Experimental results

TiCoSb (F-43m) by measurement -> transverse speed of sound 3.237 km/s
Ti (P63/mmc, polycrystal, 298 K) by measurement -> transverse speed of sound 3.165 km/s
PbGa6Te10 (P3221, ceramic, 98% dense, alpha, trigonal filled beta-Mn type, 298 K) by measurement -> transverse speed of sound 1.606 km/s
ZnSb (Pbca, at room temperature, from ultrasonic elastic constants) by measurement -> transverse speed of sound 2.25 km/s
SiO2 (P3121, 295 K) by measurement -> transverse speed of sound 4.09 km/s
Ti3SiC2 (P63/mmc, polycrystal) by measurement -> transverse speed of sound 5.67 km/s
V3Si (Pm-3n, by ultrasound) by measurement -> transverse speed of sound 3.82 km/s
Fe (Im-3m, polycrystal) by measurement -> transverse speed of sound 3.26 km/s